Reported measurements

CrBiO3 (C2/c, in a G-type pattern, with weak ferromagnetism, down to 7 K, by neutron diffraction) by measurement -> magnetic order antiferromagnetic
Ba2CuWO6 (I4/m, powder, tetragonal double perovskite) by measurement -> magnetic order antiferromagnetic
GdGa (Cmcm, at low temperature) by measurement -> magnetic order ferromagnetic
EuZn2P2 (P-3m1, trigonal CaAl2Si2-type) by measurement -> magnetic order antiferromagnetic
ErMg2 (P63/mmc, at 3.7 K, by neutron diffraction, on a powder) by measurement -> magnetic order ferromagnetic
MnSbPd2 (Fm-3m, on a chemically ordered alloy) by measurement -> magnetic order ferromagnetic
Fe3Si5Y2 (P4/mnc) by measurement -> magnetic order none
TiCo2Ge (Fm-3m, at 2 K, by SQUID magnetometry, on a polycrystal) by measurement -> magnetic order ferromagnetic